Experimental results

## AgGaTe2 (I-42d, by x-ray diffraction under pressure, on a powder)
Measured results
bulk modulus: 41.2 GPa

## CeVO4 (I41/amd, powder, zircon)
Measured results
bulk modulus: 118.9 GPa